With a band gap of around 3.25 eV, CsBa2Nb3O10 is a wide-gap material.

The band gap in CsIO2F2 amounts to around 4.5 eV.